With a band gap of around 0.3 eV, P (black) is a narrow-gap material.

The valence and conduction bands of NH4H2PO4 are separated by around 6.8 eV.

Cd3As1.32P0.68 exhibits a band gap of 0.23 eV.

CrPS4 (C2) ($E_g$ = 2.0 eV) is a semiconductor.

Another example is FeP4, with a band gap of approximately 0.32 eV.

OsP4 is a narrow-gap material whose band gap is 0.4 eV.

For Ag5P(S2Cl)2, the band gap is 2.71 eV.

Consider Cs2MnP2Se6, which has a band gap of 2.19 eV.

SrSn(PO4)2 has a wider band gap (3.76 eV) than AsP (0.23 eV).